Values from experiment

compound & method & band topology \\
\hline
PbBi6Te10 (R-3m, by angle-resolved photoemission) & experiment & strong \\
NiTe2 (P-3m1, a type-II Dirac semimetal, by spin- and angle-resolved photoemission, on a single crystal) & experiment & touching \\
GaPd (P213, by angle-resolved photoemission, on a single crystal) & experiment & touching \\
Bi2Te2S (R-3m, at 15 K, by spin-resolved photoemission, on a single crystal of Bi₂Te₁.₈₅S₁.₁₅) & experiment & strong \\
CoSi (P213, by angle-resolved photoemission, on a single crystal) & experiment & touching \\